Values from experiment

When Al0.22Ga1.78O3 (C2/m, monoclinic beta, XPS energy loss onset) is measured, the band gap is 5.04 eV.
Researchers measured SrCrO4 (P21/c, powder, UV-visible diffuse reflectance) and found that its band gap is 2.44 eV.